Reported measurements

Task: give the experimental result for Ge0.99Sn0.01 (Fd-3m, 327 nm, spectroscopic ellipsometry).
Answer: smallest direct gap 0.78 eV

Q: What smallest direct gap has been measured for ZnP2 (P43212, at an unstated temperature)?
A: 2.46 eV.